| Material | $E_g$ (eV) |
|---|---|
| K₂CdSnS₄ | 2.2 |
| SnSe0.9Te0.1 | 0.76 |
| SnS0.1Se0.9 | 0.86 |
| Li₄CdSn₂S₇ | 2.59 |
| SnS₂ | 2.2 |
| Tl₂SnHgSe₄ | 1.26 |